Measured properties

Sr3Fe2(ClO2)2 (I4/mmm) | measured | unit cell a = 4.01 Å, c = 22.65 Å
Al0.826In0.17Ga0.004N (P63mc) | measured | unit cell a = 3.184 Å, c = 5.099 Å
In1.96W0.04O3 (Ia-3, film) | measured | unit cell a = 10.16 Å
TiFe0.96Al0.04 (Pm-3m) | measured | unit cell a = 2.986 Å
YPb3 (Pm-3m) | measured | unit cell a = 4.814 Å, 27.89 Å³ per atom
MgGa2O4 (Fd-3m) | measured | unit cell a = 8.278 Å
RbHS2O7 (P21/c) | measured | unit cell a = 7.245 Å, b = 10.732 Å, c = 8.52 Å
Al3Cu2 (P-3m1, powder) | measured | unit cell a = 4.106 Å, c = 5.094 Å
FeNiPt2 (P4/mmm, 61.6 nm) | measured | unit cell c = 3.634 Å
Ti0.8Nb0.2S2 (P-3m1) | measured | unit cell a = 3.398 Å, c = 5.734 Å
MnFe2O4 (Fd-3m) | measured | unit cell a = 8.515 Å, 11.02 Å³ per atom
MgCl2O8 (P21/c, 296 K) | measured | unit cell 12.82 Å³ per atom
Ga2HgS4 (I-4) | measured | unit cell a = 5.511 Å, c = 10.239 Å
C8H8ClNO (Cc, 297 K) | measured | unit cell 10.90 Å³ per atom
MnO (Fm-3m) | measured | unit cell a = 4.45 Å
Sr2ZnGe2O7 (P-421m) | measured | unit cell a = 8.169 Å, c = 5.337 Å, 14.84 Å³ per atom
CaTiF6 (R-3m) | measured | unit cell a = 5.771 Å, c = 14.136 Å, 16.99 Å³ per atom
Hf1.06Mo0.94P (P-62m) | measured | unit cell a = 6.895 Å, c = 3.416 Å
Ba3Si2B6O16 (P-1, 298 K) | measured | unit cell 11.49 Å³ per atom
Ta2Sn2O7 (Fd-3m) | measured | unit cell a = 10.48 Å, 13.08 Å³ per atom
ReRh (P63/mmc) | measured | unit cell a = 2.73 Å, c = 4.354 Å
K4Ti2H2O5F8 (C2/c) | measured | unit cell 14.40 Å³ per atom
BaEr2CoO5 (Pnma) | measured | unit cell a = 12.279 Å, b = 5.683 Å, c = 7.034 Å, 13.63 Å³ per atom
KTaS5 (P21/c) | measured | unit cell 23.05 Å³ per atom